Sr₂ZnMoO₆ possesses a band gap of 2.7 eV. The accepted value for the band gap of BaZn₂As₂ is 0.23 eV.